[experimental] Bi2Te2S (R-3m, 295 K): Approximate position of the higher of two infrared phonon peaks in the room-temperature reflectance of Bi1.08Sn0.02Sb0.9Te2S (Bi2Te2S with 45% of the Bi replaced by Sb and 1% by Sn); the frequency itself, not a shift: value = 5 THz
[experimental] GaSe (R3m): Frequency of the intralayer shear E''(2) phonon in ε-polytype GaSe with 0.67 mass% Te (about 0.78% of the Se replaced); its THz absorption appears on Te doping and is not seen in the undoped crystal: value = 1.77 THz
[experimental] GaSe (R3m): Frequency of the rigid-layer (interlayer shear) E'(2) phonon in ε-polytype GaSe with 0.07 mass% Te (about 0.08% of the Se replaced), against 0.584 THz undoped: value = 0.587 THz